[lab-measured] ScVO4 (I41/amd): unit cell = a = 6.78 Å, c = 6.12 Å, 11.72 Å³ per atom
[lab-measured] Li1.884Si1.885B0.115O4.884 (Ccc2): unit cell = a = 5.814 Å, b = 14.572 Å, c = 4.764 Å
[lab-measured] CCl2F2 (Fdd2, powder, 1.5 K): unit cell = a = 10.168 Å, b = 14.964 Å, c = 5.1 Å
[lab-measured] H3C2O2 (P21/c, 200 K): unit cell = 9.83 Å³ per atom
[lab-measured] LuS (Fm-3m): unit cell = a = 5.323 Å, 18.85 Å³ per atom
[lab-measured] U2Ni2Sn (P4/mbm): unit cell = c = 3.691 Å
[lab-measured] Ca3Ni7B2 (R-3m): unit cell = a = 5.157 Å, c = 21.433 Å, 13.71 Å³ per atom
[lab-measured] Sr2Cr2H2OF10 (Cmce, 295 K): unit cell = a = 7.773 Å, b = 19.795 Å, c = 10.723 Å, 12.13 Å³ per atom